The band gap of Nb5OPt3 is 0 eV, as it is metallic.

PtTl2 is a metal, with no band gap.